Reported measurements

- KP(HO2)2 (Fdd2, along c, the saturation value): electric polarisation (measured) 5 μC/cm²
- CuCrO2 (R-3m, give or take 0.0015, in the basal plane, arising with the antiferromagnetic order, at 4.2 K, by electron spin resonance, on a single crystal): electric polarisation (measured) 0.011 μC/cm²